Measured properties

## WB (Cmcm)
Experimental results
melting point: 2928 K

## Nd2O3 (Im-3m)
Experimental results
melting point: 2572 K

## C34H44 (P-1)
Experimental results
melting point: 387 K

## Ge (Fd-3m)
Experimental results
melting point: 1211 K

## Li2CO3 (C2/c, powder)
Experimental results
melting point: 990 K

## Na0.35K0.65AsSe2 (Cc)
Experimental results
melting point: 589 K

## ScB2 (P6/mmm, roughly)
Experimental results
melting point: 2520 K

## Ce3Tl5 (Cmcm)
Experimental results
melting point: 1373 K

## CaMoO4 (I41/a)
Experimental results
melting point: 1753 K

## MoSi2 (I4/mmm)
Experimental results
melting point: 2293 K

## Cu2La (P6/mmm)
Experimental results
melting point: 1103 K

## Na2Si2O5 (Pbcn)
Experimental results
melting point: 1147 K

## Np (Im-3m)
Experimental results
melting point: 917 K

## UN (Fm-3m, under at least 2.5 atm of nitrogen)
Experimental results
melting point: 3123 K

## C4H8N2OS (P21/c)
Experimental results
melting point: 420.2 K

## Lu3Al5O12 (Ia-3d)
Experimental results
melting point: 2333 K

## BaCl2 (Fm-3m)
Experimental results
melting point: 1233 K

## K2CO3 (P63/mmc)
Experimental results
melting point: 1164 K

## ZrZn2 (Fd-3m)
Experimental results
melting point: 1453 K

## TlErP2Se6 (P21)
Experimental results
melting point: 899 K

## FeCl2 (R-3m)
Experimental results
melting point: 950 K

## TlPbI3 (Cmcm)
Experimental results
melting point: 633 K

## ThPd (Pnma)
Experimental results
melting point: 1685 K

## AlNi (Pm-3m)
Experimental results
melting point: 1955 K